Researchers measured Fe2O3 (Pna21, nanostructure, 10 K) and found that its unit cell is a = 5.085 Å, b = 8.774 Å, c = 9.468 Å.